Measured properties

Measurements on CH4N2S (Pnma, powder) yield a highest zone-centre phonon of 3377 cm⁻¹.
Measurements on C3H12BN (R3m) yield a highest zone-centre phonon of 3025 cm⁻¹.
By experiment, one obtains for AgGaSe2 (I-42d) a highest zone-centre phonon of 252.1 cm⁻¹.
Measurements on GaTe (C2/m) yield a highest zone-centre phonon of 284 cm⁻¹.
Measurements on Na5Yb(WO4)4 (I41/a, powder) yield a highest zone-centre phonon of 935 cm⁻¹.
Measurements on AlN (F-43m, film) yield a highest zone-centre phonon of 646 cm⁻¹.
Measurements on NaBH4 (Fm-3m, powder, crystalline NaBH4) yield a highest zone-centre phonon of 2330 cm⁻¹.
Measurements on TbPO4 (I41/amd, 295 K) yield a highest zone-centre phonon of 1048 cm⁻¹.
Measurements on DyVO4 (I41/a) yield a highest zone-centre phonon of 825 cm⁻¹.
Measurements on Fe2O3 (R-3c, film, corundum) yield a highest zone-centre phonon of 615 cm⁻¹.
By experiment, one obtains for FeSb2 (Pnnm, at 5 K, by infrared reflectance, on a single crystal) a highest zone-centre phonon of 277 cm⁻¹.
By experiment, one obtains for CuBr (F-43m, 77 K) a highest zone-centre phonon of 135 cm⁻¹.
By experiment, one obtains for BiVO4 (C2/c, film, monoclinic clinobisvanite) a highest zone-centre phonon of 827 cm⁻¹.
By experiment, one obtains for CuCl (F-43m, 4.2 K) a highest zone-centre phonon of 166 cm⁻¹.
By experiment, one obtains for Ca2NaIO6 (P21/c, powder) a highest zone-centre phonon of 721 cm⁻¹.
Measurements on PbS (Fm-3m, 300 K) yield a highest zone-centre phonon of 65.04 cm⁻¹.